| formula | unit cell, experimental |
|---|---|
| C14H18CoN2O5 (P1, 200 K) | 11.3 Å³ per atom |
| Rb2UBr6 (P4/mnc, powder, tetragonal, distorted K2PtCl6 type, 300 K) | a = 7.75 Å, c = 11.06 Å |
| GdAl7Au3 (R-3c) | a = 8.04 Å, c = 20.95 Å, 17.8 Å³ per atom |
| ZnTeH4N2 (P21, 293 K) | 13.1 Å³ per atom |
| UP2Pb2O10 (P-1) | 15.4 Å³ per atom |
| KLaTiO4 (P4/nmm, 298 K) | a = 3.84 Å, c = 13.47 Å, 14.2 Å³ per atom |
| C5H11Cl2O3V (P-1, 173 K) | 10.8 Å³ per atom |
| K0.5Na0.5NbO3 (Amm2, ceramic, orthorhombic perovskite) | a = 3.95 Å, b = 5.68 Å, c = 5.65 Å |